Laboratory data

compound & method & unit cell \\
\hline
ZrMo2 (Fd-3m) & experiment & a = 7.58 Å \\
H12C4S2O3 (Pnma, 120 K) & experiment & a = 12.62 Å, b = 8.24 Å, c = 7.54 Å, 9.3 Å³ per atom \\